Some typical values of the band-gap energy are 3.6 eV for Na2Zn2S3, 1.27 eV for Na3In2P3, 2.06 eV for Na8Sn2(Ge2S6)2 and 2.3 eV for NaInS2.